GeV4S8 (F-43m) is characterized by a bandgap of around 0.3 eV.

What is the bandgap of Na3VS4? It is about 2.1 eV.